The forbidden gap is 2.08 eV for Ag2SrSiS4, 0 eV for LaNi9Si4, 2.4 eV for SiSe2, 1.41 eV for Cu2.10Zn1.02Ge0.77Si0.20Se4, 4.0 eV for Y3Si5N9O, 2.5 eV for Eu2SiO4, 0 eV for YSi2, 0 eV for Ce2Ni3Si5, 0.62 eV for Si2Sb2Te5 and 2.26 eV for MgY6Si2S14.